Researchers measured Sn5Se3S7 (P-3m1, indirect absorption edge at 5-300 K, 0 K) and found that its band gap is 1.8 eV.

Researchers measured Zn0.994Bi0.006O (P63mc, film, optical transmittance and reflectance) and found that its band gap is 3.28 eV.

Researchers measured GeS0.06Se0.94 (Pnma, diffuse reflectance) and found that its band gap is 1.22 eV.

Researchers measured MgAl2S4 (Pnma, optical energy gap, 300 K) and found that its band gap is 4.14 eV.